CaBi₂ is a metal (Eg = 0 eV).

The conduction band of BiOBr0.625I0.375 lies 1.84 eV above its valence band.